Laboratory data

PbPS3 (P21/c) was studied experimentally, and its unit cell equals a = 6.603 Å, b = 7.456 Å.